{"formula": "Ga2O3 (Fd-3m, film, gamma, cubic cation-deficient (disordered) spinel, 300 K)", "source": "measured", "electronic permittivity": 3.9}